The conduction band of CsPbBr1.8Cl1.2 lies 2.53 eV above its valence band. The accepted value for the forbidden gap of GdBrH2 is approximately 2.66 eV. Cs2SnCl5.6Br0.4 exhibits a forbidden gap of 3.87 eV. For Cs2TeBr6, the forbidden gap is 2.2 eV.